Reported measurements

| composition | value [at.% Nb], experimental |
|---|---|
| BW2 (I4/mcm): Solid solubility limit of Nb in W2B at 1500 °C: the most niobium the W2B phase dissolves in the Nb-W-B phase equilibria, in at.% Nb (the source's summary doesn't say whether of all atoms or of metal atoms) | 15 |
| Hf2Ge (I4/mcm, polycrystal): Solubility limit of Nb in Al2Cu-type Hf2Ge at 897 C, in atomic percent of all atoms (homogeneity range 0 to 2 at.% Nb) | 2 |
| AlFe (Pm-3m): Approximate solid solubility limit of Nb in B2 Fe-Al, from a phase-equilibrium study by Prymak and Stein (temperature and Al content not quoted) | 3 |